Table 4. Band gap of some solids
Material	$E_g$ (eV)
CeCu3Al2	0
Al0.2Ga1.8O3	4.79
Al0.25Ga0.25In0.5P	2.25
ThNi2Al3	0